Table 2. Band gap of some solids
Material	Eg (eV)
CsBi4Te6	0.1
MgTe	3.5
SnSe0.9Te0.1	0.76
Cd0.877Zn0.123Te	1.58
CsZnHoTe3	2.12
AgTlTe2	0.6
Sb2Te3	0.3
K2Cd2Te3	1.93
B2Ir3Th	0
ThP	0